| Material | Forbidden gap (eV) |
|---|---|
| titanium monoarsenide | 0 |
| yttrium titanium oxysulfide | 1.9 |